The gap is 0.94 eV for Sn₄Se₃S, 2.44 eV for Cs₂SnS₁₄, 3.9 eV for tin(II) chloride (SnCl₂), 0.4 eV for zinc tin antimonide, 0 eV for SbSn, 2.01 eV for K₂HgSnSe₄, 2.0 eV for SnIn₄S₈, 3.4 eV for tin(II) bromide, 1.4 eV for Cu₂Tl₂SnS₄ and 1.38 eV for Ag₂HgSnS₄.